Table 1. Band-gap energy of some solids
Material	$E_g$ (eV)
La3NbO7	3.9
Li4P2S6	3.74